E_g(RbZn2BBr2O3) = 5.79 eV. With a band gap of 2.38 eV, Rb2TeCl6 is a semiconductor.